CuSbSe2 is known to have a bandgap of about 1.1 eV.

The conduction band of BiCuSeO lies around 0.8 eV above its valence band.

Cu has no bandgap: it is a metal.

The valence and conduction bands of Cu0.75Ag0.2InTe2 are separated by around 0.93 eV.

YbCu2Si2 has a bandgap of 0 eV. It is a metal.

Cu2WS4 is a semiconductor. Its bandgap is 2.1 eV.

CuNbN2 is characterized by a bandgap of 1.3 eV.

ScCuS2 is characterized by a bandgap of about 2.05 eV.

It takes 1.7 eV to lift an electron across the bandgap of YBa2Cu3O6.

Al2Cu is a metallic conductor, and has no bandgap.